Pentamolybdenum trisilicide is metallic, so its bandgap is 0 eV. The bandgap of LaIrSi3 is 0 eV, as it is metallic. Si2Al4O4N4 is a wide-gap material whose bandgap is 5.0 eV. What is the bandgap of SiSn2S4? It is 2.0 eV.